Sr₂ZnTeO₆
Band gap: 4.14 eV

La₂O₂SO₄
Band gap: 5.3 eV

CoTeO₄
Band gap: 2.42 eV

HgO
Band gap: 2.2 eV

CuRhO₂
Band gap: 1.9 eV

BaSr₂Sc₂Cu₂S₂O₅
Band gap: 3.21 eV